Some typical values of the band gap are 0 eV for FeB4, 0 eV for HoB12, 0 eV for DyNi2B2C and 4.28 eV for BiB2O4(OH).